Measured properties

[experimental] AlHO2 (Pmn21, powder): Pressure slope of the covalent O-D bond length in the 74% deuterated crystal, linear fit over 0 to 9.2 GPa (positive: lengthens from 0.996 A): value = 0.57 1e-2 A/GPa